CeIrSi3
Bandgap: 0 eV

CeFe9Si4
Bandgap: 0 eV

cerium sesquitelluride
Bandgap: 1.2 eV

CeCu3Al2
Bandgap: 0 eV

Ce2Re3Si5
Bandgap: 0 eV

Ce4Se3O4
Bandgap: 1.69 eV